Band gap
- Zn0.97Cd0.03Se: 2.66 eV
- Ba0.75Sr1.25ZnWO6: 3.58 eV